Potassium bromide (KBr) ($E_g$ = 7.4 eV) is an insulator.

Consider K2Na2Sn3S8, which has a bandgap of 2.38 eV.

KSnAs and K4GeP4S12 have bandgaps of 0.65 and 3.0 eV, respectively.

With a bandgap of approximately 1.83 eV, potassium palladium(II) chloride (K2PdCl4) is a semiconductor.

The bandgap of KMo6S8 is 0 eV, as it is metallic.